| Crystal | $E_g$ (eV) |
|---|---|
| KCeSiS4 | 2.68 |
| CeIrIn5 | 0 |
| CeMo2Si2C | 0 |
| Ce3Sb4Au3 | 0.07 |